Measured properties

- Ca4YB3O10 (Cm, along b, 298 to 773 K): linear thermal expansion coefficient (experimental) 3.9 10⁻⁶/K
- Cd (P63/mmc, along c, 253 to 293 K): linear thermal expansion coefficient (experimental) 54 10⁻⁶/K
- V2GeC (P63/mmc, powder, along c, 298 to 1073 K): linear thermal expansion coefficient (experimental) 16 10⁻⁶/K
- Co0.7Ni0.3Zr2 (I4/mcm, in the basal plane, 303 to 573 K): linear thermal expansion coefficient (experimental) 15 10⁻⁶/K
- Al2SiO5 (P-1, 298 to 1073 K): linear thermal expansion coefficient (experimental) 8.3 10⁻⁶/K
- Ti0.911Nb0.089 (Cmcm, orthorhombic alpha'' martensite, along a, 323 to 873 K): linear thermal expansion coefficient (experimental) 26 10⁻⁶/K
- Nb4AlC3 (P63/mmc, polycrystal, along c, 298 to 873 K): linear thermal expansion coefficient (experimental) 5.4 10⁻⁶/K
- ZrTiO4 (Pbcn, along c, 298 to 873 K): linear thermal expansion coefficient (experimental) 6.4 10⁻⁶/K